Laboratory data

formula, source, unit cell
"TbAl2Pd5 (I4/mmm, polycrystal)", measured, "a = 4.103 Å, c = 14.766 Å"